Reported measurements

Measurements on TiHf4CN4 (Fm-3m) yield a Young's modulus of 410 GPa.

Measurements on Ti4HfC4N (Fm-3m) yield a Young's modulus of 460 GPa.

By experiment, one obtains for CaF2 (Fm-3m) a Young's modulus of 110 GPa.

Measurements on Nd (P63/mmc, 4-layer polytype) yield a Young's modulus of 41.8 GPa.

By experiment, one obtains for BaSnO3 (Pm-3m, powder) a Young's modulus of 244 GPa.

Measurements on Cu6Sn5 (C2/c, 293 K) yield a Young's modulus of 85.56 GPa.

By experiment, one obtains for Ag2S0.95Se0.05 (P21/c) a Young's modulus of 25.6 GPa.

By experiment, one obtains for Pr (P63/mmc, 4-layer polytype) a Young's modulus of 37.3 GPa.

Measurements on Pu (P21/m, polycrystal, 297.9 K) yield a Young's modulus of 108 GPa.

By experiment, one obtains for PbGa6Te10 (P3121, polycrystal) a Young's modulus of 36.8 GPa.

By experiment, one obtains for Ca(HO)2 (P-3m1) a Young's modulus of 51.4 GPa.

By experiment, one obtains for NbC (Fm-3m) a Young's modulus of 488 GPa.